LiBi4Nb3O14 is characterized by a bandgap of 3.0 eV. Nb0.6Ru0.4 is metallic, so its bandgap is 0 eV. The bandgap of Nb4Sn is 0 eV, as it is metallic. Na2Nb4O11 (Eg = 3.6 eV) is a wide-gap material. For Cs2Nb4O11, the bandgap is 3.7 eV. Cu3NbS3.4Se0.6 (Eg = 2.44 eV) is a semiconductor. It takes 1.9 eV to lift an electron across the bandgap of CuNb2O6. Nb3Au has no bandgap: it is a metal. The conduction band of RbPb2Nb3O10 lies 2.6 eV above its valence band. The conduction band of CaBi2Nb2O9 lies around 3.46 eV above its valence band.